Pt3Te4 is a metal (Eg = 0 eV). For CaPtSi3, the band gap is zero. For SrPtGe3, the band gap is zero. Y3Pt4Ge13 is a metal (Eg = 0 eV).